By experiment, one obtains for BiPO4 (P21/c, give or take 0.9, at room temperature, by x-ray diffraction under pressure, on a powder) a pressure derivative of the bulk modulus of 5.7.
By experiment, one obtains for DyMnO3 (Pnma, at room temperature, by x-ray diffraction under pressure, on a powder) a pressure derivative of the bulk modulus of 3.7.
Measurements on Re2C (P63/mmc, by x-ray diffraction under compression, on a single crystal) yield a pressure derivative of the bulk modulus of 5.
Measurements on Ce2IrIn8 (P4/mmm, at 295 K, by high-pressure x-ray diffraction, on a powder) yield a pressure derivative of the bulk modulus of 5.73.